What is the forbidden gap of Cu2WS4? It is 2.1 eV.

The forbidden gap of Cu3ScS3 is about 1.86 eV.

Cu2.03Zn1.04Ge0.66Si0.31Se4 possesses a forbidden gap of about 1.47 eV.

What is the forbidden gap of Cu3Au? It has none, as it is a metal.

For CuCl, E_g = 3.4 eV.

What is the forbidden gap of NdCuO2? It is 3.14 eV.

The forbidden gap of Al2Cu is 0 eV, as it is metallic.

For CsCuTeS3, E_g = 2.15 eV.

What is the forbidden gap of CuZn? It has none, as it is a metal.

CuV2S4 has a forbidden gap of 0 eV. It is a metal.